vanadium diboride (VB2)
Energy gap: 0 eV

vanadium(IV) oxide
Energy gap: 0.65 eV

LiMgVO4
Energy gap: 3.43 eV

Bi0.5Y0.5VO4
Energy gap: 2.7 eV